Band gap
- Eu2SiO4: 2.5 eV
- Ba3(VO4)2: 3.8 eV
- Dy2O3: 5.0 eV
- Ca4Bi6O13: 2.82 eV
- Na3BiO4: 2.61 eV
- Dy2Mo2O7: 0.17 eV